V3Re7 has no band gap: it is a metal. The band gap of V6C5 is 0 eV, as it is metallic. For V3Pt, the band gap is zero. The valence and conduction bands of ScV0.2P0.8O4 are separated by 4.18 eV. What is the band gap of ErV2BiO8? It is about 2.63 eV. What is the band gap of Sr2V2O7? It is around 2.97 eV.